With a bandgap of 0.3 eV, CeOs4P12 is a narrow-gap material.

For OsTa, the bandgap is zero.

It takes around 2.0 eV to lift an electron across the bandgap of OsS2.

Bi4O7 is a semiconductor. Its bandgap is 1.82 eV.

The conduction band of Ti0.77Ge0.23O2 lies 3.03 eV above its valence band.

Another example is BaZrO3, with a bandgap of 5.3 eV.

What is the bandgap of LaCuOTe? It is 2.31 eV.

E_g(CuNbO3 (monoclinic)) = 2.0 eV.

The conduction band of Rb2LiVO4 lies 3.8 eV above its valence band.

BiTaO4 is a semiconductor with a bandgap of 2.7 eV.